Band gap
- Zn0.4Mg0.6WO4: 4.76 eV
- Rb0.25WO3: 0 eV
- Ba2WO5: 3.9 eV
- KY(WO4)2: 4.3 eV
- Pb2WO5 (C2/m): 3.9 eV
- NaFe(WO4)2: 2.3 eV
- tungsten(VI) dichloride dioxide (WO2Cl2): 2.8 eV
- tungsten hemicarbide: 0 eV
- AgIn(WO4)2: 3.12 eV
- Ba1.25Sr0.75ZnWO6: 3.34 eV